In the laboratory, Li2Sn5 (P4/mbm, between Li₂Sn₅ and β-Sn, by galvanostatic cycling at low current, for Li) shows an electrode voltage of 0.75 V.

According to lab measurements, FFeLiO4S (P-1, for Li) has an electrode voltage of 3.6 V.